By experiment, one obtains for Ce6Mg23Sn (Fm-3m, 298 K) a unit cell of a = 14.63 Å, 26.1 Å³ per atom.
Measurements on MgTe (P63mc) yield a unit cell of a = 4.54 Å, c = 7.39 Å, 33.0 Å³ per atom.
By experiment, one obtains for LaAl1.04Si0.96 (I41/amd) a unit cell of a = 4.31 Å, c = 14.58 Å.
By experiment, one obtains for Cs2NaAlF6 (R-3m) a unit cell of a = 6.18 Å, c = 29.84 Å, 16.5 Å³ per atom.
Measurements on C16H22N8O (C2, 120 K) yield a unit cell of 9.7 Å³ per atom.
Measurements on Cr2Ge2Te6 (R-3, layered rhombohedral, hexagonal setting) yield a unit cell of c = 20.57 Å.
By experiment, one obtains for CuSe2 (Pnnm) a unit cell of a = 5.1 Å, b = 6.29 Å, c = 3.81 Å, 20.4 Å³ per atom.
By experiment, one obtains for AuSe (C2/m) a unit cell of 23.0 Å³ per atom.
By experiment, one obtains for La1.77Y0.23Ni6.41Mn0.33Al0.26 (P63/mmc, hexagonal Ce2Ni7-type) a unit cell of a = 5.07 Å, c = 24.64 Å.
Measurements on CaH2 (Pnma) yield a unit cell of a = 5.92 Å, b = 3.58 Å, c = 6.78 Å, 12.0 Å³ per atom.
By experiment, one obtains for LuAgGe (P-62m) a unit cell of c = 4.13 Å.
By experiment, one obtains for CaVSi4H8O15 (Pnma) a unit cell of a = 9.6 Å, b = 13.69 Å, c = 9.75 Å, 11.0 Å³ per atom.
Measurements on K2PtCl6 (Fm-3m, 8 K) yield a unit cell of a = 9.65 Å, 25.0 Å³ per atom.
Measurements on Cu2ZnSnS4 (I-42m) yield a unit cell of a = 5.43 Å, c = 10.86 Å.
By experiment, one obtains for Sr2ZnMoO6 (I4/m) a unit cell of a = 5.59 Å, c = 7.99 Å, 12.5 Å³ per atom.
By experiment, one obtains for C8H6Cl4CuN4 (P21/c, 123 K) a unit cell of 12.7 Å³ per atom.
Measurements on HfNbTi (Im-3m) yield a unit cell of a = 3.39 Å.
By experiment, one obtains for H2C4SCl2O2 (C2/c, 296 K) a unit cell of 16.0 Å³ per atom.
Measurements on Mo2CoB2 (Immm, powder) yield a unit cell of a = 3.17 Å, b = 4.57 Å, c = 7.09 Å.
By experiment, one obtains for MgH7C3NO7 (P212121, 293 K) a unit cell of a = 7.69 Å, b = 7.79 Å, c = 12.86 Å, 10.1 Å³ per atom.
By experiment, one obtains for BaYAgSe3 (Cmcm, 115 K) a unit cell of c = 10.64 Å.
By experiment, one obtains for USO (P4/nmm) a unit cell of a = 3.84 Å, c = 6.69 Å, 16.5 Å³ per atom.
By experiment, one obtains for Ca(OH)2 (P-3m1, powder, trigonal portlandite) a unit cell of a = 3.59 Å, c = 4.92 Å.
Measurements on CHN3 (P21/c, 298 K) yield a unit cell of 9.9 Å³ per atom.